| Material | E_g (eV) |
|---|---|
| Eu2Ga3Ir | 0 |
| Pr3IrO7 | 0.5 |
| Ir6In32S21 | 1.48 |
| Ir3Si5 | 1.2 |
| Sr2CeIrO6 | 0.3 |
| Ge2Ir2La | 0 |
| Ir5Th | 0 |
| Ir2Lu | 0 |
| EuIr4In2Ge4 | 0.26 |
| iridium diphosphide | 1.1 |